What is the energy gap of Pd₃Sn₂? It has none, as it is a metal.

Going from CsSnCl0.3Br2.7 to BaZnSnS₄, the energy gap rises from 1.87 eV to 3.25 eV.

For Nb₆Sn₅, the energy gap is zero.

For NpRh₂Sn, the energy gap is zero.

Cu₂MgSnS₄'s energy gap is around 1.6 eV.